Ce₂Ni₃Si₅
Band gap: 0 eV

Ce₆Si₄S₁₇
Band gap: 2.56 eV

Cu2ZnSn0.8Si0.2Se4
Band gap: 1.3 eV

LaN₅Si₃
Band gap: 4.5 eV

Cu₂ZnSiS₄
Band gap: 3.04 eV

CFe₂Si₂Y₂
Band gap: 0 eV